Forbidden gap
- Ga2Se0.6Te2.4: 1.2 eV
- NdGa2: 0 eV